With a bandgap of 1.1 eV, bismuth nickelate (BiNiO₃) is a semiconductor. The conduction band of nickel monosulfide (NiS) lies 0.15 eV above its valence band. For La₂NiGe₃, the bandgap is zero. Scandium nickel borocarbide is a metal, with no bandgap. The bandgap of HoNiSb is around 0.15 eV. Yttrium nickel borocarbide (YNi₂B₂C) has a bandgap of 0 eV. It is a metal.